Bandgap
- CePd2Al3: 0 eV
- CaPd2Bi2: 0 eV
- InPd: 0 eV
- La7Pd3: 0 eV
- YPd3: 0 eV
- GePdYb: 0 eV
- P2Pd3S8: 2.12 eV
- Li2Pd3B: 0 eV
- Pb2Pd: 0 eV
- Rb2PdC2: 2.77 eV